Some typical values of the bandgap are 3.0 eV for Pb2Ti4O9F2 and 4.3 eV for SbF3.